Values from experiment

composition & method & value [eV/atom] \\
\hline
Co (Fm-3m, 1350 K): Enthalpy of mixing of the disordered fcc Co-Pt solid solution with 50 at.% Pt at 1350 K, per atom, relative to the pure metals (negative means mixing is exothermic) & experiment & -0.11 \\